| Material | Band-gap energy (eV) |
|---|---|
| gadolinium gallium garnet (Gd₃Ga₅O₁₂) | 5.7 |
| gadolinium chromite | 3.21 |
| gadolinium oxyorthosilicate | 5.95 |
| ErAgGe | 0 |
| Cu2GeS1.8Se1.2 | 1.43 |
| RbBiGeS₄ | 2.23 |